Band gap
- LaF₃: 9.7 eV
- La₇Pd₃: 0 eV